Laboratory data

- TiNi (P21/m): Pd content, in % of all atoms, above which the low-temperature martensite of Ti(Ni,Pd) is orthorhombic B19 instead of NiTi's monoclinic B19' (10 at.% Pd is 20% of the Ni replaced): value (lab-measured) 10 at.% Pd